Cs2TiAg2S4 is a semiconductor. Its band gap is 2.44 eV. The band gap in AgLu(MoO4)2 amounts to 3.08 eV. CeAgSb2 is a metallic conductor, and has no band gap. The valence and conduction bands of Na0.3K0.7Ag2PS4 are separated by around 2.89 eV. Silver chloride's band gap is 3.2 eV. The valence and conduction bands of disilver telluride are separated by around 0.06 eV. The band gap is 2.8 eV in argentous fluoride (AgF), against 1.5 eV in Ag0.65Bi0.45I2. AgIn5S8 has a band gap of 1.8 eV. LiAg3(RuO3)2's band gap is 0.1 eV.